DyOBr's band gap is around 5.41 eV. The band gap is 3.84 eV in CsDyZnS3, against 3.64 eV in Lu0.5Dy0.5VO4. DyBi is metallic, so its band gap is 0 eV. DyNbO4 is a wide-gap material with a band gap of about 4.93 eV. It takes 2.0 eV to lift an electron across the band gap of CuNbO3 (monoclinic). EuCu5 is metallic, so its band gap is 0 eV. The band gap is 2.29 eV in Sr2InO3CuS, against 1.2 eV in Cu2S (chalcocite). Y0.667Cu3Ti4O12 is a semiconductor whose band gap is about 1.8 eV.